Barium triselenide is a semiconductor whose band gap is 1.6 eV. SnSe0.87S0.1I0.03 is a semiconductor with a band gap of 0.93 eV.